How wide is the forbidden gap in BPS₄? It's 3.3 eV.

How wide is the forbidden gap in KBiP₂S₆? It's 2.3 eV.

Another example is C₂₂H₁₈NPCuI, with a forbidden gap of approximately 2.3 eV.

BaCd₂P₂ has a 1.46 eV forbidden gap.

OsP₂ (Eg = 1.2 eV) is a semiconductor.

The forbidden gap of OsP₄ is 0.4 eV.